Table 9. Gap of some solids
Material	E_g (eV)
BaHf0.45Zr0.55S3	1.88
RhZr	0